For Li2GeTeO6, the band gap is approximately 4.65 eV. GeS0.63Se0.37 has a wider band gap (1.42 eV) than Ag8GeTe6 (0.43 eV). Ru2Ge3 (high-temperature) is a narrow-gap material whose band gap is around 0.34 eV. With a band gap of approximately 3.02 eV, LiLa3GeS7 is a wide-gap material. How wide is the band gap in Na8Eu2(Ge2S6)2? It's 2.15 eV. Co2Ge3Te3 possesses a band gap of 0.77 eV. For GeS2, Eg = 3.4 eV. The band gap of Gd2TiZnO6 is 3.8 eV. Gd is a metallic conductor, and has no band gap.